The accepted value for the band gap of CsHgBr3 is about 3.0 eV.

What is the band gap of caesium antimony iodide? It is 2.04 eV.

Cs2KBiCl6 is characterized by a band gap of 3.35 eV.

CsSn0.66Ge0.34Br3 possesses a band gap of around 1.9 eV.